Some typical values of the bandgap are 2.37 eV for Ag1.5Cu1.5PS4, 1.9 eV for AgInS2 (chalcopyrite), 2.25 eV for K6Sb12O18(SbS3)2 and 1.41 eV for SnS0.34Se1.66.